The band gap of SnZr0.58Ti0.42Se3 (0.78 eV) is narrower than that of zirconium(IV) selenide (ZrSe₂) (1.2 eV).